Table 9. Bandgap of some solids
Material	$E_g$ (eV)
CsHgSbSe3	1.65
CsGdZnS3	3.7
CsZnDyTe3	2.12
Cs2AgTlBr6	0.95
Cs3Sb1.86Bi0.14Cl9	2.88
CsHgGdSe3	2.54
tetracesium lead hexabromide (Cs4PbBr6)	3.9
Cs2NaY0.997Ce0.003Br6	6.16
Cs2HgSn3S8	2.72
CsPbCO3F	4.15